KSnAsS₅'s band gap is around 2.11 eV. What is the band gap of NaSn₂As₂? It has none, as it is a metal.